Experimental results

| compound | value [eV/atom], experimental |
|---|---|
| Cu (Fm-3m, 1350 K): Mixing enthalpy of disordered fcc Cu with 40 at.% Pd at 1350 K, per atom of alloy, relative to pure solid Cu and Pd (negative is exothermic) | -0.11365 |